C26H16 exhibits a band gap of 1.4 eV. For C8H22N2OBi2I8, $E_g$ = 1.91 eV. H4Pb3C4Br4O4 possesses a band gap of about 3.71 eV. It takes approximately 6.18 eV to lift an electron across the band gap of CH4N2O. C7H8N2O2 has a 2.49 eV band gap. NaH3(SeO3)2 is a wide-gap material with a band gap of approximately 4.95 eV.